[measured] Ir (Fm-3m, 1411 K): Solubility limit of Cu in fcc Ir, given as the Ir content of the Cu-saturated solid solution at the 1138 °C peritectic: about 97 at.% Ir, so only about 3 at.% Cu dissolves (a sign of unfavourable mixing): value = 97 at.% Ir